What is the energy gap of Tb4GaSbS9? It is about 2.44 eV.

The accepted value for the energy gap of Ba2ThCu2S5 is around 1.86 eV.